The band gap is 1.5 eV in Sm2Mn3Sb4S12, against 0.8 eV in Rh2S3. How wide is the band gap in GeS? It's 1.65 eV. The band gap of PtS2 (0.95 eV) is narrower than that of K2Cu2ThS4 (2.17 eV). K2BaP2S6 has a wider band gap (4.1 eV) than Mg2SnS4 (2.05 eV). Another example is HgSO4, with a band gap of 4.13 eV. Nd2SO2's band gap is 4.28 eV. Take the band gap of Zn4In2S7 to be approximately 2.79 eV.